The band gap of Cs₂UCl₆ is 3.17 eV. The accepted value for the band gap of Cs₂AgF₄ is 2.2 eV. With a band gap of about 2.72 eV, CsPbBr1.5Cl1.5 is a semiconductor. CsSnBr0.99Cl2.01 and CsZr0.5W1.5O6 have band gaps of 2.42 and 3.5 eV, respectively. CsLa₂Ti₂NbO₁₀ exhibits a band gap of 3.85 eV. Another example is Cs₂CdGe₃S₈, with a band gap of about 3.38 eV. For CsSnCl2.7Br0.3, $E_g$ = 2.71 eV. Another example is Cs₂CdSn₃Se₈, with a band gap of about 2.16 eV. Cs₃AuP₂Se₈ is a semiconductor. Its band gap is approximately 2.24 eV.